Table 9. Gap of some solids
Material	$E_g$ (eV)
Sn3N4	1.55
CdSnSBr2	2.72
CsSn0.66Ge0.34Br3	1.9
BaZnSnSe4	1.88